Values from experiment

[experimental] ZrSiO4 (I41/a, polycrystal): Hydrostatic pressure slope of the reidite Bg Raman mode at 610.9 cm-1 (ambient), linear fit above 10 GPa at room temperature; positive means stiffening under compression: value = 1.96 cm-1/GPa
[experimental] MgCO3 (R-3c, polycrystal, 300 K): Pressure slope of the lowest Raman-active lattice mode (Eg, 216 cm-1 at zero pressure) of magnesite under quasi-hydrostatic compression, not biaxial strain, followed to about 13 GPa; positive means the frequency rises with pressure (uncertainty 0.2): value = 2.6 cm-1/GPa
[experimental] Sb2S3 (Pnma, powder, orthorhombic Pnma, 300 K): B1g(3), linear coefficient: value = 2.6 cm-1/GPa
[experimental] Al2O3 (R-3c, corundum, 300 K): A1g, linear coefficient: value = 2 cm-1/GPa
[experimental] Bi2Se3 (C2/m): Pressure coefficient of the Ag(9) Raman mode (192 cm-1 at 9.8 GPa) of monoclinic C2/m beta-Bi2Se3 between about 10 and 19 GPa at room temperature; positive means the frequency rises with pressure: value = 1.95 cm-1/GPa
[experimental] SnSb2Te4 (R-3m): Eg(2), linear coefficient: value = 3.7 cm-1/GPa
[experimental] ZnCr2Se4 (Fd-3m, cubic normal spinel, 300 K): T1u IR phonon mode (1), highest-frequency TO mode, initial linear coefficient: value = 3.68 cm-1/GPa
[experimental] MoTe2 (P63/mmc): Pressure coefficient of the out-of-plane A1g Raman mode of 2H-MoTe2 (about 174 cm-1 at ambient pressure) between about 16.5 and 29 GPa (positive: stiffens under compression; quasi-hydrostatic KBr medium): value = 1.7 cm-1/GPa
[experimental] BaMoO4 (I41/a, powder): Pressure slope dω/dP of the Bg (ν4) MoO4 bending Raman mode at 343 cm-1 in scheelite BaMoO4, under hydrostatic pressure up to about 5.8 GPa (positive: stiffens on compression): value = 3.05 cm-1/GPa
[experimental] MgF2 (P42/mnm, 300 K): Pressure coefficient dν/dP of the A1g Raman mode (405.6 cm-1 at 1 bar) of rutile-type MgF2 at 300 K; positive means the frequency rises under hydrostatic pressure: value = 6.8 cm-1/GPa
[experimental] LuCrO3 (Pnma, powder): Pressure slope (linear fit) of the Raman frequency of the Ag(7) mixed Lu-O vibration of LuCrO3, hydrostatic pressure up to about 20 GPa; positive means the mode stiffens on compression: value = 1.39 cm-1/GPa
[experimental] ZnFe2O4 (Fd-3m, spinel, 300 K): A1g, 647 cm-1 (table value; text prints 2.67): value = 2.76 cm-1/GPa